Gap
- Pb3.0SBr2.6I1.5: 2.33 eV
- PbFe₁₂O₁₉: 2.3 eV
- Pb₂Nb₂Se₄O₁₅: 3.15 eV
- PbGa₂GeS₆: 2.37 eV